Band gap
- Rb3Sb2Br9: 2.48 eV
- Cs2Sn2IBr5: 1.71 eV
- rubidium bromide: 7.4 eV
- Cs2SnGeBr6: 1.9 eV